Table 5. Gap of some solids
Material	$E_g$ (eV)
CsPb2Cl5	4.27
lead chloride fluoride	5.2
Ca3Cu2O4Cl2	1.4
Cs2Tl2Cl6	2.5
rubidium germanium chloride (RbGeCl3)	3.9
Bi2YO4Cl	2.5